According to lab measurements, RbAuI3 (C2/m, 200 K) has a unit cell of a = 13.447 Å, b = 7.873 Å, c = 8.767 Å.

According to lab measurements, CeSeF (P4/nmm, powder) has a unit cell of a = 4.09 Å.

In the laboratory, TbCo2B2 (I4/mmm) shows a unit cell of a = 3.557 Å, c = 9.419 Å.

According to lab measurements, Ni0.6Co1.4B (I4/mcm, nanostructure, 293 K) has a unit cell of a = 5.008 Å, c = 4.209 Å.

According to lab measurements, Cr5B3 (I4/mcm) has a unit cell of a = 5.37 Å, c = 10.188 Å, 9.18 Å³ per atom.

According to lab measurements, LaSb2Au (P4/nmm) has a unit cell of a = 4.436 Å, c = 10.432 Å, 25.66 Å³ per atom.

In the laboratory, K2FeF5 (C2/m, powder) shows a unit cell of a = 13.092 Å, b = 5.731 Å, c = 7.311 Å.

In the laboratory, C9H30Br7N3Pb2 (Cc, 296 K) shows a unit cell of 13.40 Å³ per atom.

According to lab measurements, La3Au2 (P4/mbm, 295 K) has a unit cell of a = 8.431 Å, c = 4.062 Å.

According to lab measurements, Y4Ti(SeO)4 (C2/m, powder, 295 K) has a unit cell of b = 3.711 Å.

According to lab measurements, La3BC2Br2 (Pnma) has a unit cell of a = 15.323 Å, b = 3.973 Å, c = 11.567 Å, 22.01 Å³ per atom.

According to lab measurements, YSe (Fm-3m) has a unit cell of a = 5.703 Å, 23.19 Å³ per atom.

In the laboratory, In2Se3 (R3m, alpha, rhombohedral layered, 300 K) shows a unit cell of a = 4.05 Å, c = 28.77 Å.

According to lab measurements, Ag0.885Pd0.115 (Fm-3m, 186 nm) has a unit cell of a = 4.067 Å.

According to lab measurements, YNi5 (P6/mmm) has a unit cell of a = 4.883 Å, c = 3.967 Å, 13.65 Å³ per atom.

In the laboratory, C21H15BiO6 (R3, 295 K) shows a unit cell of a = 19.561 Å, c = 4.097 Å, 10.52 Å³ per atom.

According to lab measurements, AgCSN (C2/c) has a unit cell of a = 8.774 Å, b = 7.972 Å, c = 8.182 Å.

In the laboratory, K3NaCr2O8 (C2/c) shows a unit cell of 15.86 Å³ per atom.

In the laboratory, Mn2O3 (Pbca, powder, 2 K) shows a unit cell of a = 9.408 Å, b = 9.449 Å, c = 9.374 Å.

In the laboratory, LaGaO3 (Pnma) shows a unit cell of a = 5.49 Å, b = 7.771 Å, c = 5.523 Å, 11.78 Å³ per atom.

According to lab measurements, Cs3HgBr5 (Pnma) has a unit cell of a = 9.33 Å, b = 11.152 Å, c = 14.003 Å, 40.47 Å³ per atom.

According to lab measurements, CoAl0.7Fe1.3O4 (Fd-3m) has a unit cell of a = 8.329 Å.

According to lab measurements, Sr2PrSbO6 (P21/c, powder) has a unit cell of a = 5.879 Å.

In the laboratory, BaP2Ir2 (I4/mmm) shows a unit cell of a = 3.946 Å, c = 12.572 Å, 19.58 Å³ per atom.